Experimental results

formula & method & value [Gd fraction x on the Y site] \\
\hline
YInO3 (P63cm): Gd fraction x in hexagonal Y1-xGdxInO3 (x from 0 to 1) from which, with rising Gd content, Raman spectra show a subtle structural change; the solid solution stays single-phase hexagonal at all x & experiment & 0.7 \\